| Crystal | Band gap (eV) |
|---|---|
| cadmium titanium oxide (CdTiO3) | 2.8 |
| cesium titanium iodide (Cs2TiI6) | 1.02 |
| magnesium titanate | 3.7 |
| K0.8Ti1.73Li0.27O4 | 3.79 |
| Ti5S | 0 |
| Tl2Pt3 | 0 |